Going from Cd0.99Be0.01Te to CdCl2, the energy gap rises from 1.53 eV to 6.4 eV. It takes 2.2 eV to lift an electron across the energy gap of K2CdSnS4. CdGa2O4 possesses an energy gap of 3.5 eV. For Cs4Cd(BiCl6)2, Eg = 3.2 eV. CdTm2S4 has a 2.4 eV energy gap. CdSiP2 is a semiconductor. Its energy gap is 2.2 eV. Ag2CdSiS4 is known to have an energy gap of 2.56 eV. Cd3Se3O10 has a wider energy gap (4.39 eV) than CdP4 (1.0 eV).